Ni3V2O8 has a forbidden gap of approximately 2.29 eV.

For Ni2Mo3O8, Eg = 1.7 eV.